Reported measurements

Q: What unit cell has been measured for Dy4GaSbS9 (Aea2, 293 K)?
A: a = 13.476 Å, b = 13.81 Å, c = 14.011 Å, 21.73 Å³ per atom.

Q: What unit cell has been measured for Li2C2O4 (P21/c)?
A: a = 3.4 Å.

Q: What unit cell has been measured for KNb0.6Ta0.4O3 (Amm2)?
A: a = 3.991 Å, b = 5.655 Å, c = 5.689 Å.

Q: What unit cell has been measured for Ni0.9772W0.0228 (Fm-3m)?
A: a = 3.539 Å.